Table 6. Band gap of some solids
Material	$E_g$ (eV)
Ba3LaNb3O12	4.07
Ba2In2O5	2.94
BaTi2O5	3.4
BaTiS3	0.3